Band gap
- PbFe0.5Nb0.5O3: 2.67 eV
- Nb4NiSi: 0 eV
- Nb2B5: 0 eV
- Nb3Se5Cl7: 1.49 eV
- NdVO4 (zircon): 3.72 eV
- Nd2Se3: 1.6 eV
- Nd2S3: 2.65 eV
- Nd: 0 eV
- NdFeO3: 2.06 eV
- CsNdNb2O7: 3.64 eV